BaZr0.84Fe0.16O3
Energy gap: 3.0 eV

Ba0.5Sr0.5Nb2O6
Energy gap: 3.4 eV

barium nickel tungstate
Energy gap: 3.2 eV

BaHfN2
Energy gap: 2.17 eV

Ba8Si46
Energy gap: 0 eV

Ba2Bi3
Energy gap: 0 eV

BaPt4Ge12
Energy gap: 0 eV

BaLa2ZnO5
Energy gap: 4.7 eV

Ba2Mo15Se19
Energy gap: 0 eV

BaHf0.057Zr0.943S3
Energy gap: 1.87 eV